Cu₂CdSiS₄ is characterized by a bandgap of about 2.45 eV.

CaAlSi is metallic, so its bandgap is 0 eV.

Cu2.10Zn1.02Ge0.77Si0.20Se4 has a 1.41 eV bandgap.

The bandgap in Ca0.999Eu0.001MgSi2O6 amounts to about 7.9 eV.

NiSi has no bandgap: it is a metal.

For Fe₃Si₅Y₂, the bandgap is zero.

Ag₂CdSiS₄'s bandgap is approximately 2.56 eV.

How wide is the bandgap in Ge0.8Si0.2? It's about 0.86 eV.

With a bandgap of approximately 2.0 eV, SiSn₂S₄ is a semiconductor.

UCu₂Si₂ has a bandgap of 0 eV. It is a metal.